The band gap of BaSi2 (1.3 eV) is narrower than that of Ba4Ga4SnSe12 (2.16 eV).

Ba0.928Ca0.072Si2 possesses a band gap of 1.17 eV.

The conduction band of BaSe3 lies around 1.6 eV above its valence band.

What is the band gap of Ba5Ta4O15? It is approximately 3.9 eV.

The band gap of Ba3In2O5Cu2S0.5Se1.5 is approximately 1.44 eV.